PdSn2 is a metallic conductor, and has no band gap.

The band gap in KSnAsS5 amounts to 2.11 eV.